{"formula": "GeO2 (P3221)", "source": "measured", "elastic constant C44 [GPa]": 38.6}
{"formula": "SnO2 (P42/mnm)", "source": "measured", "elastic constant C44 [GPa]": 103.7}
{"formula": "Si (Fd-3m, 300 K)", "source": "measured", "elastic constant C44 [GPa]": 79.62}
{"formula": "PbTiO3 (P4mm)", "source": "measured", "elastic constant C44 [GPa]": 65.1}